Band gap
- lanthanum scandate (LaScO3): 6.0 eV
- LaRu4P12: 0 eV
- LaNi2AsN: 0 eV
- La7Ni3: 0 eV
- LaZn11: 0 eV
- LaOCuSe: 2.8 eV
- LaAl3Au: 0 eV
- SrLa2Ti3O10: 3.14 eV
- La4FeSb2S10: 1.0 eV
- LaPdBi: 0.05 eV